Reported measurements

formula & method & value [K per at.% Sn] \\
\hline
VO2 (P42/mnm, film): Approximate rise of the transition temperature between metallic rutile VO2 and its low-temperature insulating monoclinic phase, per at.% of Sn4+ dopant, in thin films (positive means that the rutile phase sets in at a higher temperature) & experiment & 1 \\